Pb2V2Se2O11 has a 2.39 eV gap.

SrPb3 has a gap of 0 eV. It is a metal.

PbS0.5Se0.5 is a narrow-gap material. Its gap is around 0.33 eV.

With a gap of around 1.65 eV, Sr1.31Pb0.69GeSe4 is a semiconductor.

It takes approximately 1.33 eV to lift an electron across the gap of CuPbAsS3.

The gap of lead(II) selenate (PbSeO4) is approximately 4.3 eV.

CsPb2Br5 is known to have a gap of 3.4 eV.

Sr0.25Pb1.75GeSe4 is known to have a gap of 1.45 eV.

For PbTa2V2O11, the gap is 2.24 eV.

Another example is AgPbBiTe3, with a gap of 0.28 eV.